LaNi is metallic, so its band gap is 0 eV.

Ni(CN)2 (Eg = 2.0 eV) is a semiconductor.

What is the band gap of NiTa2? It has none, as it is a metal.

ThNi5 is a metal, with no band gap.